Table 8. Band-gap energy of some solids
Material	$E_g$ (eV)
Pt₂Si₂Y	0
Mn₁₅Si₂₆	0.7
TiSi₂	0
CdSiO₃	5.1
LaRh₃Si₂	0
Ru₂Si₃ (orthorhombic)	1.08
YSi₂	0
Li₂SrSiS₄	3.94
CrSi₂	0.35
LaCu₂Si₂	0